H7C5Br3N2 (P21/c, 150 K) by measurement -> unit cell 13.0 Å³ per atom